Some typical values of the band gap are 4.03 eV for Cs2SnCl4.86Br1.14, 1.4 eV for CuTeBr, 2.57 eV for CsPbBr2Cl, 0.37 eV for triniobium octabromide, 2.09 eV for C16H24Br2Cl2CuN2, 1.2 eV for CuTe2Br, 7.6 eV for lithium bromide (LiBr), 1.84 eV for antimony selenide bromide, 3.6 eV for mercuric bromide (HgBr2) and 2.36 eV for CsPbBr2.7Cl0.3.